$E_g$(dineodymium trisulfide (Nd₂S₃)) = 2.65 eV.

$E_g$(Ba2As1.25Sb0.75S5) = 1.82 eV.